The band gap is 0.4 eV for Hg2GeTe4 and 0 eV for Pd1.5Te2.